Zn0.25Mn0.75Ga2Se4 is a semiconductor. Its energy gap is approximately 2.52 eV.

How wide is the energy gap in MnTe? It's about 1.3 eV.

YbMnO₃ is characterized by an energy gap of 1.35 eV.

For MnNb₃S₆, the energy gap is zero.

$E_g$(MnPSe₃) = 2.27 eV.

Take the energy gap of La₂Mn₂Se₂O₃ to be 1.38 eV.

The energy gap of LuMnO₃ (1.1 eV) is narrower than that of La₂MnNiO₆ (1.4 eV).

With an energy gap of about 2.17 eV, Li₂MnO₃ is a semiconductor.

The conduction band of Li₂MnSnSe₄ lies approximately 2.03 eV above its valence band.